InAs0.76P0.24 exhibits a forbidden gap of 0.61 eV.

Ba2AsSbSe5 is known to have a forbidden gap of around 1.43 eV.

Ag3AsO4 has a 1.55 eV forbidden gap.

The forbidden gap of As is 0.3 eV.

RhAsS has a forbidden gap of 1.2 eV.

SrFe4As12 is a metal (Eg = 0 eV).